formula	value (measured) [1e-2 K/kbar]
MgNi3C (Pm-3m): Slope of the superconducting transition temperature with hydrostatic pressure, dTc/dP, between 0 and about 17 kbar (positive: Tc rises under compression), for a sample with ambient Tc of 6.9 K	1.55